Sn3PO4F3 is known to have a gap of 4.31 eV.

LaCd3P3 has a 0.73 eV gap.

As0.72P0.28 is characterized by a gap of 0.17 eV.

Cs5P5Se12 has a gap of about 2.17 eV.